| Crystal | Bandgap (eV) |
|---|---|
| EuCo2Si2 | 0 |
| PtCoO2 | 0 |